barium digermanide (BaGe2)
Band gap: 1.0 eV

BaTa2V2O11
Band gap: 2.36 eV